Consider BaZnBO₃F, which has a bandgap of about 5.56 eV. CH₆BF₄N₃ is characterized by a bandgap of 6.42 eV. LaF₃ is an insulator with a bandgap of approximately 9.7 eV. It takes approximately 4.5 eV to lift an electron across the bandgap of CsIO₂F₂. The conduction band of ZnF₂ lies about 7.0 eV above its valence band. Take the bandgap of MgF₂ to be 12.2 eV. CF0.5 possesses a bandgap of approximately 2.2 eV. BaF₂ has a bandgap of about 10.59 eV. KPb₂C₂O₆F ($E_g$ = 3.9 eV) is a wide-gap material. For BaCuTeF, $E_g$ = 2.3 eV.